Argon's band gap is around 14.2 eV.

Americium is a metallic conductor, and has no band gap.

Calcium aluminum silicon nitride (CaAlSiN3) is a wide-gap material. Its band gap is about 4.91 eV.

Al8Fe4Np is metallic, so its band gap is 0 eV.